{"formula": "VO2 (P42/mnm, film): Insulator-to-metal (monoclinic to rutile) transition temperature on heating with 6.5% of the V replaced by Cr, raised from 58.6 deg C in the undoped film (59.7 against 55.3 deg C on cooling)", "source": "lab-measured", "value [deg C]": 64.1}